Barium monosulfide is a wide-gap material with a band gap of 3.8 eV. What is the band gap of iron monosulfide (FeS)? It is 0.1 eV. For Ba2ZnS3, $E_g$ = 3.18 eV. Nb21S8 is a metal, with no band gap. K2ZnS2 is a wide-gap material with a band gap of approximately 3.9 eV. For Sr2F2Bi0.667S2, the band gap is approximately 1.85 eV.